| Compound | E_g (eV) |
|---|---|
| platinum monosilicide (PtSi) | 0 |
| platinum digermanide | 0 |
| PtSn | 0 |
| PtTh | 0 |
| Ge12Pt4Th | 0 |
| PuPt2 | 0 |
| plutonium | 0 |
| plutonium phosphide (PuP) | 0 |
| plutonium monocarbide (PuC) | 0 |
| PuPd3 | 0 |